Cu3Cd2In3S8
Band gap: 1.43 eV

SrCdSnSe4
Band gap: 1.54 eV